BaLa₂ZnO₅'s bandgap is 4.7 eV. Pb2Ru2O6.5 is a metal, with no bandgap. The bandgap of CsCa₂Nb₃O₁₀ is about 3.65 eV. With a bandgap of 3.5 eV, CsTi0.5W1.5O6 is a wide-gap material. Another example is BeO, with a bandgap of around 10.6 eV. K0.5Bi0.5TiO3 is a wide-gap material with a bandgap of 3.01 eV. For ZnFe₄CoO₈, E_g = 1.31 eV. With a bandgap of 3.6 eV, Na₂Nb₄O₁₁ is a wide-gap material. ThO₂ exhibits a bandgap of approximately 5.75 eV. For EuCu₃Fe₄O₁₂, the bandgap is approximately 0.12 eV.